Values from experiment

| formula | value [J/m2], measured |
|---|---|
| Co (P63/mmc, surface): surface energy of solid metal, experimental column | 2.22 |
| Ir (Fm-3m): Surface energy of bulk iridium (thick limit): energy cost per unit area of free surface, positive means the surface costs energy; an experimental estimate that is not specific to the (001) face | 3 |